Experimental results

composition & method & value [Be fraction x] \\
\hline
ZnSe (F-43m): Fraction x of Zn replaced by Be at which the band gap of Zn1-xBexSe changes from direct (Gamma-Gamma, below x) to indirect (Gamma-X, above x), at low temperature, uncertainty 0.01 & experiment & 0.46 \\